The valence and conduction bands of EuErCuS3 are separated by around 1.93 eV. The band gap of CdEr2S4 is approximately 1.8 eV. Er3GaS6 is characterized by a band gap of 3.08 eV. Er has no band gap: it is a metal. EuErCuSe3 is characterized by a band gap of 1.79 eV. With a band gap of approximately 1.3 eV, CeErS3 is a semiconductor. For SrEr2S4, E_g = 3.54 eV. The band gap in ErMnO3 amounts to around 1.6 eV. Consider Dy2Mo2O7, which has a band gap of about 0.17 eV. The band gap of Dy3GaS6 is 2.8 eV.